Experimental results

compound	net moment (measured) [μB per formula unit]
UPS (P4/nmm, along c, at 20 K, by vibrating-sample magnetometry, on a single crystal)	1.03